Reported measurements

Experiments find that C8H16Au2N8NiO8 (P-1, 293 K) has a unit cell of 12.43 Å³ per atom.
Experiment gives HC4S2N2Cl (P21/c, 100 K) a unit cell of 16.40 Å³ per atom.